| Compound | E_g (eV) |
|---|---|
| Ag0.65Bi0.45I2 | 1.5 |
| HgBi2S4 | 1.41 |
| Bi2Te2.1Se0.9 | 0.33 |
| BiTaO4 | 2.7 |